{"formula": "CsBr (Pm-3m): Activation enthalpy for migration of a Cs vacancy (approximate barrier height), from diffusion and conductivity at 300-550 degC, assuming Schottky defects predominate", "source": "measured", "value [eV]": 0.58}
{"formula": "ZnCdS2 (F-43m, nanostructure, 295 K): Photon energy of the room-temperature photoluminescence band that the authors assign, following earlier literature, to an electron at a sulfur vacancy recombining with the valence band, in 4.3 nm cubic Zn0.5Cd0.5S nanocrystals with an optical gap of 2.85 eV (an optical transition energy, not a formation energy)", "source": "measured", "value [eV]": 2.21}